Band gap
- Co₂MnGe: 0 eV
- Na₂MnGe₂Se₆: 1.93 eV
- BGGSe: 2.22 eV
- GeS0.79Se0.21: 1.49 eV
- Ge₃Bi₂Te₆: 0.24 eV
- Nb₅Ge₃: 0 eV